Calcium pyrovanadate (Eg = 2.67 eV) is a semiconductor. It takes approximately 7.0 eV to lift an electron across the band gap of calcia (CaO). The accepted value for the band gap of Mn(SbO2)2 is 2.65 eV. For BaZn(TeO3)Cl2, Eg = 4.48 eV. Niobium(IV) oxide (NbO2) is a semiconductor whose band gap is 0.88 eV. K2SrTa2O7 has a 3.8 eV band gap. It takes around 2.8 eV to lift an electron across the band gap of Ba3In2O6. CsHf0.5W1.5O6 has a 3.5 eV band gap. The band gap in scandium orthophosphate (ScPO4) amounts to 7.2 eV. For La4Re6O19, the band gap is zero.